Cs2TiI2Br4 is a semiconductor whose gap is approximately 1.38 eV. Another example is BiOBr0.375I0.625, with a gap of about 1.76 eV. TlI exhibits a gap of 2.8 eV. Ba1.764H2.529I's gap is 3.1 eV. For CsI, E_g = 6.2 eV. How wide is the gap in BiBr0.5I0.5? It's 0.1 eV. For K2PtI6, the gap is about 1.36 eV. The gap of (TaSe4)2I (0.26 eV) is narrower than that of CsIO3 (4.2 eV). The gap of LiIO3 is around 4.37 eV.